The energy gap of Cu₃AsSe₄ (I-42m) (0.88 eV) is narrower than that of Na0.75Cu0.25In5S8 (1.85 eV).